What is the band gap of SnO? It is around 0.7 eV.

With a band gap of 2.18 eV, AgGaO2 (β) is a semiconductor.

The band gap in CsPbCO3F amounts to approximately 4.15 eV.

The valence and conduction bands of Sr2Ni0.2Zn0.8TeO6 are separated by 4.05 eV.